RuBi3 is a metal ($E_g$ = 0 eV).

Bi0.6Sb1.4Te3 ($E_g$ = 0.18 eV) is a narrow-gap material.

The accepted value for the band gap of BaBiSe3 is about 0.9 eV.

Be3Al2Si6O18 is characterized by a band gap of 8.9 eV.